Band gap
- GeIrLa: 0 eV
- iron digermanide (FeGe₂): 0 eV
- Ge₁₀Rh₄Y₅: 0 eV
- Cu0.88Ga0.815Ge0.17S2: 2.15 eV
- Hf₅Ge₃: 0 eV
- Sr₂CdGe₂OS₆: 3.13 eV
- rubidium germanium bromide (RbGeBr₃): 2.74 eV
- Na₂SrGeS₄: 3.8 eV
- germanium selenide: 1.16 eV
- tantalum digermanide: 0 eV